[experimental] LaAgSb2 (P4/nmm, powder, along a): Linear compressibility along the a axis, -(1/a) da/dP, in the zero-pressure limit under hydrostatic pressure at room temperature (positive means a shrinks): value = 0.29 1e-3 1/kbar
[experimental] HgI (I4/mmm, 295 K): Relative pressure coefficient (1/ν)(dν/dP) of the Hg-I stretching A1g Raman mode of Hg2I2 (192 cm-1 at ambient pressure), under hydrostatic pressure in the tetragonal phase below 9 kbar, at room temperature; positive means the mode stiffens on compression: value = 0.6 1e-3 1/kbar